What is the bandgap of BaSn5? It has none, as it is a metal. What is the bandgap of BaCd2P2? It is 1.46 eV.